Bandgap
- SrNdCuS3: 1.94 eV
- HgIn2S4: 2.0 eV
- Li2PbSiS4: 2.51 eV
- NaSbS2: 1.73 eV